Li2SrSnS4 is a wide-gap material with a band gap of 3.1 eV.

Consider strontium iron niobate, which has a band gap of about 2.06 eV.

Sr3GeOS4 is a wide-gap material. Its band gap is approximately 4.1 eV.

The accepted value for the band gap of KSrCO3F is 6.36 eV.

Sr4V2(Se2O7)3 has a 2.66 eV band gap.

Sr2ScO3F is an insulator with a band gap of 5.38 eV.

MgSrSnSe4 is characterized by a band gap of 1.8 eV.

ScV6Sn6 is a metal (Eg = 0 eV).

For Cu3LiSn2O6, the band gap is around 2.2 eV.

Stannous telluride (SnTe) has a 0.18 eV band gap.